Measured properties

Q: What bulk modulus has been measured for Y2SiO5 (C2/c, polycrystal)?
A: 108 GPa.

Q: What bulk modulus has been measured for MgAl2O4 (Fd-3m, polycrystal, 294 K)?
A: 197 GPa.

Q: What bulk modulus has been measured for BaFe4Sb12 (Im-3, powder, filled skutterudite, 300 K)?
A: 99 GPa.

Q: What bulk modulus has been measured for BiS2 (C2/m, powder, monoclinic high-pressure phase)?
A: 35.5 GPa.

Q: What bulk modulus has been measured for CrSBr (Pmmn, powder)?
A: 17.15 GPa.

Task: give the experimental result for YTiO3 (Pnma, powder, orthorhombic perovskite (GdFeO3 type), 295 K).
Answer: bulk modulus 163 GPa

Q: What bulk modulus has been measured for NH4As4O6Br (P6/mmm)?
A: 25 GPa.

Q: What bulk modulus has been measured for BaFBr (P4/nmm)?
A: 42.5 GPa.

Q: What bulk modulus has been measured for RbBr (Fm-3m, 4.2 K)?
A: 16 GPa.

Q: What bulk modulus has been measured for CrPbO4 (P21/c, powder, 295 K)?
A: 57 GPa.

Task: give the experimental result for BaFe2Se3 (Pnma, powder).
Answer: bulk modulus 33 GPa

Q: What bulk modulus has been measured for Ti2O3 (Pnma, powder)?
A: 258.3 GPa.

Q: What bulk modulus has been measured for Mg0.982Mn0.018O2H2 (P-3m1)?
A: 43.8 GPa.

Task: give the experimental result for Cs (Im-3m, corrected to 0 K and for zero-point phonon effects).
Answer: bulk modulus 2.1 GPa

Task: give the experimental result for MnF2 (P42/mnm).
Answer: bulk modulus 88.3 GPa

Q: What bulk modulus has been measured for Sn3N4 (Fd-3m, powder, cubic spinel)?
A: 191.8 GPa.

Task: give the experimental result for FeSi (P213, powder, B20 cubic, 300 K).
Answer: bulk modulus 168 GPa

Q: What bulk modulus has been measured for BaReH9 (P63/mmc, powder)?
A: 23.9 GPa.

Q: What bulk modulus has been measured for Mg2SiO4 (Imma)?
A: 174 GPa.

Task: give the experimental result for CaSiO3 (C2/c).
Answer: bulk modulus 76 GPa

Q: What bulk modulus has been measured for LiCoO2 (R-3m, powder)?
A: 149 GPa.

Task: give the experimental result for Te (P3221).
Answer: bulk modulus 19 GPa

Q: What bulk modulus has been measured for YbRh2Si2 (I4/mmm, 300 K)?
A: 189 GPa.

Task: give the experimental result for H2 (P63/mmc).
Answer: bulk modulus 0.174 GPa

Q: What bulk modulus has been measured for GdAl2 (Fd-3m)?
A: 80 GPa.

Task: give the experimental result for InSe (R3m, the Reuss average, a lower bound, from the elastic constants).
Answer: bulk modulus 34.6 GPa

Q: What bulk modulus has been measured for Fe5Si3 (P63/mcm)?
A: 172 GPa.

Q: What bulk modulus has been measured for BeO (P63mc)?
A: 212 GPa.

Q: What bulk modulus has been measured for EuO (Fm-3m)?
A: 110 GPa.

Task: give the experimental result for Bi (R-3m, 4.2 K).
Answer: bulk modulus 34.23 GPa

Task: give the experimental result for CrN2 (P63/mmc).
Answer: bulk modulus 286 GPa

Q: What bulk modulus has been measured for Rh (Fm-3m)?
A: 270 GPa.